With a band gap of around 1.1 eV, Na3Sb is a semiconductor.

NaSbTe2 has a band gap of 0.47 eV.

Another example is NaHfCuSe3, with a band gap of 1.3 eV.

Na4SnSe4's band gap is approximately 2.17 eV.